The band gap of DyMn₂O₅ is 1.78 eV.

LiLaMgWO₆ exhibits a band gap of 3.7 eV.